Reported measurements

## RbI (Fm-3m): Temperature derivative of the volume compressibility of rock-salt RbI at 1 bar, identical by a Maxwell relation to minus the hydrostatic-pressure derivative of the volume thermal expansion coefficient (both referred to the initial volume V0). Positive means that the expansion coefficient, 119e-6 /K at 1 bar, falls under pressure
Measured results
value: 6.52 1e-15 cm2/(dyne K)